Values from experiment

- CdAl2S4 (I-4): Linear pressure coefficient dω/dP at zero pressure (quadratic fit) of the B Raman mode at 297 cm-1; positive means it stiffens under hydrostatic compression: value (measured) 5.86 cm-1/GPa
- CuBiSeO (P4/nmm, powder): Pressure slope of the frequency of the Raman peak of BiCuSeO that separates from the upper A1g peak at 18.3 GPa (tentatively an Eg mode), seen only above that pressure; positive means that the mode stiffens on compression: value (measured) 1.94 cm-1/GPa
- In2Se3 (R3m, powder, 295 K): Linear hydrostatic pressure coefficient dω/dP (positive = stiffens) of the A1 Raman mode at 103.5 cm-1 in R3m α-In2Se3, up to about 0.9 GPa at room temperature: value (measured) 4.77 cm-1/GPa
- GaCuO2 (R-3m, 3-layer polytype): Pressure coefficient dω/dP of the Raman-active A1g mode (729 cm-1 at ambient pressure) of delafossite CuGaO2; positive means the mode stiffens under compression: value (measured) 4.64 cm-1/GPa
- ZrSiO4 (I41/a, polycrystal): Hydrostatic pressure slope of the reidite Ag Raman mode at 406.1 cm-1 (ambient), linear fit above 10 GPa at room temperature; positive means stiffening under compression: value (measured) 1.89 cm-1/GPa
- Sb2S3 (Pnma, powder, 295 K): Linear coefficient, at zero pressure, of the 158 cm-1 Ag Raman mode's frequency under hydrostatic pressure (not uniaxial stress); positive means stiffening on compression: value (measured) 7.02 cm-1/GPa
- TiTe2 (P-3m1, powder, 1T, CdI2-type trigonal): Eg, linear slope from 0 to about 2 GPa: value (measured) 3.07 cm-1/GPa
- CaF2 (Fm-3m, fluorite, 300 K): T2g, dnu/dp: value (measured) 5.26 cm-1/GPa
- La2Zr2O7 (Fd-3m, powder): Pressure slope of the Raman mode at 298.2 cm-1 (assigned Eg) below about 5 GPa at room temperature; positive means the frequency rises with pressure; uncertainty 0.1: value (measured) 3 cm-1/GPa
- CuBiSeO (P4/nmm, powder): Pressure coefficient of the Raman mode (tentatively Eg) that splits from the upper A1g peak at 18.3 GPa, under quasi-hydrostatic compression above that pressure, not biaxial strain; positive means the frequency rises with pressure: value (measured) 1.94 cm-1/GPa
- BaMoO4 (I41/a, powder): Pressure slope dω/dP of the highest Raman mode of scheelite BaMoO4, the Ag (ν1) symmetric MoO4 stretch, under hydrostatic pressure up to about 5.8 GPa (positive: stiffens on compression): value (measured) 3.66 cm-1/GPa
- Cd(GaS2)2 (I-4, 295 K): Zero-pressure slope with hydrostatic pressure of the E(TO) Raman mode at 361 cm-1, linear term of a quadratic fit; positive means stiffening on compression: value (measured) 4.6 cm-1/GPa